Some typical values of the band gap are 1.96 eV for hafnium(IV) sulfide (HfS₂), 0 eV for Hf₂Rh, 0 eV for HfV₂, 0 eV for HfZr₂, 1.96 eV for BaHf0.64Zr0.36S3, 1.5 eV for NaHfCuS₃, 1.7 eV for RbHfCuS₃, 1.89 eV for BaHf0.365Zr0.635S3, 5.0 eV for neodymium hafnium oxide and 1.13 eV for hafnium(IV) selenide (HfSe₂).